Some typical values of the gap are 3.05 eV for CeClO, 0 eV for CePt5, 2.1 eV for Ce2TeO2 and 0 eV for cerium trialuminide.